DyNi2B2C is a metal (E_g = 0 eV).

CaC6 is a metallic conductor, and has no gap.

E_g(KCdCO3F) = 5.11 eV.

The accepted value for the gap of CdHgC4(SN)4 is 3.27 eV.

It takes about 3.9 eV to lift an electron across the gap of KPb2C2O6F.

The gap is 2.5 eV in Ag2CO3, against 2.46 eV in C18H14N2O2S2.

LaNiC2 has no gap: it is a metal.

LaPd2B2C is a metal, with no gap.

YRu2B2C is metallic, so its gap is 0 eV.